AgAlP2Se6 has a 2.42 eV band gap.

It takes 0.78 eV to lift an electron across the band gap of Cu2GeSe3.

The band gap in SnSe2 amounts to approximately 1.0 eV.

Consider Tl0.8In0.8Sn0.2Se2, which has a band gap of approximately 1.79 eV.

Ag2In2GeSe6 is a semiconductor whose band gap is about 1.55 eV.

BaFe2Se3 has a 0.25 eV band gap.